What is the band gap of OsZrP? It has none, as it is a metal. Take the band gap of Ag₆Ge₁₀P₁₂ to be about 0.76 eV. BaCd₂P₂ possesses a band gap of 1.46 eV. SrSnP is a metallic conductor, and has no band gap. For YbFe₄P₁₂, the band gap is zero. BaGe₇P₁₂ is known to have a band gap of 1.6 eV.